- ZrO2 (P21/c, powder): Approximate greatest amount of Sn4+ taken into the monoclinic ZrO2 lattice, in mol% SnO2, in metastable products crystallised from amorphous co-precipitated precursors (not an equilibrium solubility): value (measured) 25 mol%